Forbidden gap
- CuBi2O4: 1.75 eV
- CuGaSe0.75Te1.25: 1.44 eV
- NaCu2O2: 2.25 eV
- Cu6Si6O18: 3.52 eV